| Crystal | Band gap (eV) |
|---|---|
| trilead tetraoxide | 2.14 |
| SrGeO3 (Pm-3m) | 2.7 |
| uranyl oxide | 2.3 |
| Ba3LaNb3O12 | 4.07 |
| Pb2Se2O7 | 3.49 |
| Sb4Cl2O5 | 3.4 |